What is the band gap of MoVC? It has none, as it is a metal. TlMo6Se8 is a metallic conductor, and has no band gap. Mo8Ga41 is a metallic conductor, and has no band gap. The band gap of Mo2Re is 0 eV, as it is metallic.